| Crystal | Band gap (eV) |
|---|---|
| YbAgCu4 | 0 |
| AgTlTe2 | 0.6 |
| AgCrO2 | 1.68 |
| Cu0.8Ag0.2In5S8 | 1.34 |